| Crystal | $E_g$ (eV) |
|---|---|
| chromium monosilicide | 0 |
| mercury chromium selenide | 0.84 |
| chromia | 3.4 |
| Sb1.97Cr0.03Te3 | 0.17 |